| Compound | Eg (eV) |
|---|---|
| Pb0.1Cd0.9I2 | 2.96 |
| Ag0.65Bi0.45I2 | 1.5 |
| AgIO3 | 3.4 |
| Ag3SI (β) | 1.11 |